E_g(AgSbO3 (ilmenite)) = 2.4 eV.

NbAgSe2O7 has a bandgap of 3.12 eV.